Experimental results

C7H8N2O2 (P-1, 223 K) | experimental | unit cell 10.1 Å³ per atom
Ba2As (I4/mmm) | experimental | unit cell a = 5.13 Å, c = 17.36 Å, 38.1 Å³ per atom
ErAl2Ge2 (P-3m1, powder, trigonal CaAl2Si2-type, 300 K) | experimental | unit cell a = 4.18 Å, c = 6.65 Å
MnAlCu2 (Fm-3m, powder) | experimental | unit cell a = 5.95 Å